YPd₃ is metallic, so its gap is 0 eV.

Eg(palladium disulfide) = 0.7 eV.

With a gap of approximately 0.22 eV, SrPd₃O₄ is a narrow-gap material.

Ta₃Pd₃Te₁₄ is a metallic conductor, and has no gap.

SrPd₂Ge₂ has a gap of 0 eV. It is a metal.

What is the gap of BaPd₂As₂? It has none, as it is a metal.

What is the gap of Pd₅B₂? It has none, as it is a metal.

PuPd₃ is metallic, so its gap is 0 eV.

InPd has no gap: it is a metal.

The gap of La₇Pd₃ is 0 eV, as it is metallic.